Tl2TeI6's energy gap is around 1.47 eV. The accepted value for the energy gap of SrGa2Te4 is 0.93 eV. CdGa4Sb4Te has a 0.8 eV energy gap. The accepted value for the energy gap of Tl2GeTe5 is approximately 0.17 eV. It takes 0.33 eV to lift an electron across the energy gap of PbTe0.5Se0.35S0.15. SnSe0.7Te0.3 has an energy gap of approximately 0.64 eV.